CrCoNiFe (Fm-3m, fcc solid solution, 293 K): earlier neutron value at 293 K | measured | value 32.5 mJ/m^2